Values from experiment

composition, source, value [emu/cm3]
"Co23B6 (Fm-3m, film): Room-temperature saturation magnetisation of Co23B6 with about 46% of the Co replaced by Fe (the value itself, not a change; Fe raises it from the roughly 880 emu/cm3 that the source quotes for pure Co23B6)", experimental, 1470
"FePt (P4/mmm, film, 295 K): Room-temperature saturation magnetization of L1_0 Fe39Cu16Pt45 (16 at.% Cu, replacing Fe in Fe55Pt45); the value itself, not a change", experimental, 790
"Mn2Sn (P63/mmc, polycrystal, 100 K): Net magnetization of ferro- or ferrimagnetic Mn2Sn at 100 K in 30 kOe (not fully saturated; density taken as 8.17 g/cm3), melt-spun ribbon annealed at 450 degC", experimental, 400
"ZnO (P63mc, film, 295 K): Room-temperature ferromagnetic saturation magnetisation of a ZnO film with 0.5% Sb, against 0.34 emu/cm3 for the undoped film (the authors ascribe it to Zn vacancies, not to Sb on the Zn site)", experimental, 0.64
"Mn2Sn (P63/mmc, polycrystal, 100 K): Net magnetization of ferro- or ferrimagnetic Mn2Sn at 100 K in 30 kOe (not fully saturated; density taken as 8.17 g/cm3), melt-spun ribbon as quenched", experimental, 302
"Co2Si (Pnma, nanostructure, 3 K): Surface-induced saturation magnetization at 3 K of ferromagnetic Co2Si nanoclusters of mean size 11.3 nm (particles, not flat films), up from the 41 emu/cm3 quoted for bulk Co2Si at about 4 K in 70 kOe", experimental, 390